Some typical values of the band gap are 1.92 eV for Ga0.90In0.10Se and 3.1 eV for Ga₄SnS₇.